What is the band gap of TaGe1.5Si0.5? It has none, as it is a metal. Rh₃Si₅Y₂ has a band gap of 0 eV. It is a metal. Ca₆SiGeO₂ possesses a band gap of approximately 0.84 eV. CeIrAl₄Si₂ has a band gap of 0 eV. It is a metal. CeRuSi is metallic, so its band gap is 0 eV. Ce₂Re₃Si₅ is metallic, so its band gap is 0 eV. Y₂SiO₅ has a wider band gap (6.69 eV) than MnSiN₂ (3.5 eV). It takes about 3.04 eV to lift an electron across the band gap of Cu₂ZnSiS₄. What is the band gap of Ce₃Br(SiS₄)₂? It is approximately 2.82 eV.